| Compound | Gap (eV) |
|---|---|
| Hg3AsSe4I | 2.13 |
| InAs0.4Sb0.6 | 0.1 |
| Nb3As | 0 |
| Cu3AsSe4 (I-42m) | 0.88 |